Band gap
- Bi2S3: 1.3 eV
- AgBiO3: 0.87 eV
- Bi2BrIO2: 1.86 eV
- Ca5Bi2(NH)2: 0.94 eV
- Bi2Te3: 0.15 eV
- TlBiP2Se6: 1.23 eV